The band gap of Li₂IrSi₃ is 0 eV, as it is metallic.

CeIr₃ is a metal ($E_g$ = 0 eV).

Ca₃Ir₄Ge₁₃ is a metal, with no band gap.

The band gap of LaIr₂Si₂ is 0 eV, as it is metallic.